| Material | $E_g$ (eV) |
|---|---|
| LiCu3TiS4 | 2.23 |
| Cu0.75Ni0.25 | 0 |
| CuScO2 | 3.5 |
| C22H18NPCuI | 2.3 |
| Cu0.55Ag0.4InTe2 | 0.89 |
| Cu2.95SbSe4 | 0.29 |
| CuI | 3.0 |
| Cu3YSe3 | 0.88 |
| LiCu3TiTe4 | 1.34 |
| EuCuBi | 0 |